| Compound | Band gap (eV) |
|---|---|
| FeNb₄Se₈ | 0 |
| FeNi₂Se₄ | 0 |
| gadolinium ferrite (GdFeO₃) | 2.21 |
| Y₂FeC₄ | 0 |
| iron diselenide | 0.9 |
| iron silicon sulfide | 1.54 |